Table 4. Gap of some solids
Material	$E_g$ (eV)
K8Na3Tl13	0
Tl2Te3	0.7
PbTl2	0
Tl2Hg3Se4	1.57